Measured properties

[measured] Fe (Im-3m): Local magnetic moment per Mn impurity atom in bcc Fe, the largest reported from unpolarised neutrons, uncertainty 0.2 (positive = parallel to the Fe magnetisation; Mn content and temperature not stated): value = 1 muB per Mn atom